Measured properties

## MgCr2O4 (Fd-3m, normal spinel)
Lab-measured results
bulk modulus: 182.5 GPa